UPd₂Si₂ is a metal, with no forbidden gap.

The conduction band of MnSiN₂ lies around 3.5 eV above its valence band.